Bandgap
- CuAuSe4: 0.52 eV
- RbAgSe4: 1.58 eV
- Ba2As2S4.8Se0.2: 1.92 eV
- GeS0.46Se0.54: 1.36 eV
- CZTSe (Cu2ZnSnSe4): 1.0 eV
- Zn0.51Mn0.49Ga2Se4: 2.38 eV